Measured properties

CaO (Fm-3m, powder, 296 K): Total surface energy (surface enthalpy) of CaO at 23 °C, averaged over the faces exposed by a powder rather than for one face; positive means energy is needed to create the surface; uncertainty ±200 erg/cm2 | measured | value 1310 erg/cm2